Sb2S3
Band gap: 1.7 eV

KSb
Band gap: 0.9 eV

Ba3SnSb2Se8
Band gap: 0.97 eV

Cs4CuSb2Cl12
Band gap: 1.0 eV

Sr(SbO3)2
Band gap: 5.0 eV

Cs3Sb1.86Bi0.14Cl9
Band gap: 2.88 eV

Cu2.95SbSe4
Band gap: 0.29 eV

SbO2
Band gap: 3.26 eV

K3Sb (α)
Band gap: 1.1 eV

Ga0.938In0.062As0.059Sb0.941
Band gap: 0.64 eV